Experimental results

| compound | elastic constant C44 [GPa], lab-measured |
|---|---|
| YbAl3 (Pm-3m, cubic AuCu3-type, 300 K) | 81 |
| Ho2Ti2O7 (Fd-3m) | 98 |
| Fe84.59Ga15.4N0.01 (Im-3m) | 122 |
| HoNi2B2C (I4/mmm, 77 K) | 60 |
| CdSe (P63mc, 300 K) | 13 |
| LiF (Fm-3m, 300 K) | 63 |
| YMnO3 (P63cm, hexagonal, 4 K) | 99 |
| PbS (Fm-3m, 300 K) | 23 |
| MgAl2O4 (Fd-3m, 295 K) | 155 |
| Fe0.225Ni0.775 (Fm-3m, 4 K) | 128 |
| Al (Fm-3m, fcc, 300 K) | 28 |
| HgTe (F-43m) | 23 |
| MoNbV (Im-3m) | 47 |
| ZrAl3 (I4/mmm, 295 K) | 87 |
| TaSi2 (P6222) | 144 |
| RbI (Fm-3m, on a single crystal) | 2.8 |
| KF (Fm-3m, 300 K) | 12 |
| BaSO4 (Pnma) | 12 |
| Ni (Fm-3m, 303 K) | 120 |